Values from experiment

InSe (R3m, at an unstated temperature, from exciton peaks in transmission) | measured | band gap 1.4 eV
Al0.12Ga0.38In0.5P (F-43m, photoluminescence peak, 30 K) | measured | band gap 2.1 eV